Reported measurements

compound	value (lab-measured) [K]
SnTe (Fm-3m): Temperature of the ferroelectric-type structural transition, from cubic rock salt to rhombohedral on cooling, in SnTe with 20% of the Sn replaced by Ge; the elastic constants show a step there	240
Fe2N (Pbcn, film, 120 nm): Curie temperature (weak itinerant ferromagnetic order) of a 120 nm polycrystalline ζ-Fe2N film, higher than the 4 K quoted for bulk ζ-Fe2N from a separate study	35
CuGeO3 (Pmma): Spin-Peierls (spin-singlet dimerisation) transition temperature of CuGeO3 with 2.4% of the Cu (not Ge) replaced by Zn; 14.04 K undoped	11.6
Fe2CoGe (F-43m, polycrystal): Ferromagnetic Curie temperature of Fe2CoGe with half of its Fe replaced by Mn (CoFeMnGe); the temperature itself, not a shift	653
BaTiO3 (R3m, polycrystal): Temperature (approximate) of the transition between rhombohedral and orthorhombic ferroelectric order with 8% of Ti replaced by Zr (raised from about 200 K in pure BaTiO3)	322
Mn3NiN (Pm-3m, film, 100 nm): Néel temperature (non-collinear antiferromagnetic order) of a nearly unstrained (001) film with c = 3.883 A (biaxial in-plane strain -0.03%, inferred from c; negative is compressive). The unstrained target has a = 3.8805 A and T_N = 235 K	240
FeSe (Cmme): Temperature of the joint first-order transition into the orthorhombic, stripe antiferromagnetic state at 3.1 GPa	35
Fe3GeTe2 (P63/mmc, powder): Ferromagnetic Curie temperature of Fe2.78GeTe2, with 0.22 vacancies per formula unit on the 11-fold Fe(2) site	154
Nb3Rh (Pm-3n): Superconducting transition temperature with Au in place of 30% of the Rh, up from 2.64 K in pure Nb3Rh	4.6
Re2NiO8 (P-3, powder): Curie temperature of Ni(ReO4)2, below which the Ni spins order ferromagnetically in three dimensions, parallel both within each layer and between layers (confirmed by powder neutron diffraction)	12.5
Eu(PPd)2 (I4/mmm): Néel temperature for antiferromagnetic order of the Eu moments when all P in EuPd2P2 is replaced by As (x = 1, EuPd2As2)	11
GaPO4 (P3121, powder): Approximate onset temperature, on heating, of the direct structural transformation from the quartz-type to the cristobalite form, with 30% of the Ga in GaPO4 replaced by Al (Al0.3Ga0.7PO4)	1123
Al(FeB)2 (Cmmm): Ferromagnetic Curie temperature (lower of two steps, the upper at 95 K) with Mn on 46% of the Fe sites; 275 K without Mn	40
Al(FeB)2 (Cmmm): Antiferromagnetic Neel temperature with Mn on 65% of the Fe sites, where ferromagnetism has vanished	385
Rh (Fm-3m): Melting temperature of fcc Rh under a pressure of 97 +/- 5 GPa (onset of liquid diffuse scattering, +/-500 K; still solid at 4250 K), up from 2236 K at ambient pressure	4700
MgB2 (P6/mmm, polycrystal, 30% dense): Superconducting transition temperature (zero resistance) of MgB2 with a nominal 2.5% of the Mg replaced by Cu, against 39.4 K undoped	38.8